The accepted value for the bandgap of RbAuCl4 is about 2.37 eV. Au5Ba is a metal, with no bandgap. Ag3AuTe2's bandgap is approximately 0.58 eV. AuTl is a metal, with no bandgap. What is the bandgap of AuGa? It has none, as it is a metal. The bandgap of AuTl2 is 0 eV, as it is metallic. CuAuSe4 is characterized by a bandgap of 0.52 eV. AuMn is metallic, so its bandgap is 0 eV. It takes 1.95 eV to lift an electron across the bandgap of RbPAuSe3. Another example is FeAsSe, with a bandgap of 0.6 eV.